Sc6NiTe2 is a metal (E_g = 0 eV). ScTc2 is a metal, with no gap. The gap in CdSc2S4 amounts to around 2.3 eV. E_g(CsSc(SeO3)2) = 5.2 eV. ScBr3 has a 3.5 eV gap. ScRuSi is metallic, so its gap is 0 eV. CoSc is metallic, so its gap is 0 eV. With a gap of 1.1 eV, ScP is a semiconductor. For Ir2Sc, the gap is zero. Mg(ScSe2)2 is a semiconductor whose gap is 2.3 eV.